Laboratory data

FeCuO2 (R-3m): Mn fraction x on the Fe site of CuFe1-xMnxO2 above which the rhombohedral delafossite structure (R-3m) gives way to monoclinic crednerite (C2/m) by measurement -> value 0.4 Mn per formula unit